YbNi₄As₂ is a metal, with no bandgap.

BaPd₂As₂ is a metallic conductor, and has no bandgap.